TiGa₃ is a metallic conductor, and has no band gap. What is the band gap of AgCd₂GaSe₄? It is around 1.7 eV. The accepted value for the band gap of Ga0.997B0.003Se is 1.96 eV. The conduction band of Ga₄Pb₄GeS₁₂ lies 2.35 eV above its valence band.